Some typical values of the band gap are 0.46 eV for Ca₂Pb, 0.31 eV for PbTe, 3.0 eV for Pb₂Ti₄O₉F₂, 2.6 eV for RbPb₂Nb₃O₁₀, 0 eV for SrPb₃, 1.6 eV for Pb₃Sb₈S₁₅, 0.3 eV for PbSe0.5Te0.5, 2.3 eV for PbFe₁₂O₁₉, 0 eV for AuPb₂ and 0 eV for Pb₃Zr₅.